| composition | Poisson's ratio, experimental |
|---|---|
| Ti0.4Zr0.6 (P63/mmc, 298 K) | 0.343 |